LuCo3B2 has no band gap: it is a metal. LuCoC2 has no band gap: it is a metal. The band gap of LuPd3 is 0 eV, as it is metallic. The band gap of LuCu2Si2 is 0 eV, as it is metallic. The band gap of lutetium vanadate is 3.8 eV. Ir2Lu has a band gap of 0 eV. It is a metal. With a band gap of about 6.6 eV, lutetium orthosilicate (Lu2SiO5) is an insulator. Lu0.5Ho0.5VO4 is a wide-gap material. Its band gap is 3.68 eV. What is the band gap of Ir4Lu5Si10? It has none, as it is a metal. LuB2Ru3 is a metal ($E_g$ = 0 eV).